CaMg(CO3)2 (R-3, powder, dolomite, hexagonal setting, 300 K) by measurement -> unit cell c = 16.005 Å